As measured, BaTiO3 (P4mm, in the basal plane, 295 K) is found to have a thermal conductivity of 4.2 W/(m K).
As measured, Ca3TaGa3Si2O14 (P321, in the basal plane, 300 K) is found to have a thermal conductivity of 1.5 W/(m K).
CdGeP2 (I-42d, 300 K) was studied experimentally, and its thermal conductivity equals 11 W/(m K).
ZnGeP2 (I-42d, along c, 300 K) was studied experimentally, and its thermal conductivity equals 36 W/(m K).
BiSe (P-3m1, subtracted, 300 K) was studied experimentally, and its thermal conductivity equals 0.6 W/(m K).
CuCdInSe3 (F-43m, subtracted, 295 K) was studied experimentally, and its thermal conductivity equals 2.3 W/(m K).
HfSiO4 (I41/amd, polycrystal, 295 K) was studied experimentally, and its thermal conductivity equals 11 W/(m K).
As measured, Er2Yb2Lu2Si6O21 (C2/m, 295 K) is found to have a thermal conductivity of 6.3 W/(m K).
As measured, ZnSe (F-43m, 295 K) is found to have a thermal conductivity of 13 W/(m K).
MgTi(NiSb)2 (F-43m, subtracted, 295 K) was studied experimentally, and its thermal conductivity equals 5 W/(m K).
GeSe (Pnma, polycrystal, 300 K) was studied experimentally, and its thermal conductivity equals 2.2 W/(m K).
Mg2Ge (Fm-3m, 300 K) was studied experimentally, and its thermal conductivity equals 9.3 W/(m K).
Cs2Pb(ICl)2 (I4/mmm, in the basal plane, 300 K) was studied experimentally, and its thermal conductivity equals 0.42 W/(m K).
KCdSb (P4/nmm, polycrystal, subtracted, 300 K) was studied experimentally, and its thermal conductivity equals 0.82 W/(m K).
As measured, Cu3VSe4 (P-43m, polycrystal, 323 K) is found to have a thermal conductivity of 3.7 W/(m K).
As measured, Mg3Al2(SiO4)3 (Ia-3d, 295 K) is found to have a thermal conductivity of 4.4 W/(m K).